| Crystal | Band gap (eV) |
|---|---|
| ErV₂BiO₈ | 2.63 |
| Sr₃Sc₂Cu₂S₂O₅ | 3.14 |